Table 4. Energy gap of some solids
Material	E_g (eV)
AsP	0.23
Cd4P2Cl3	2.21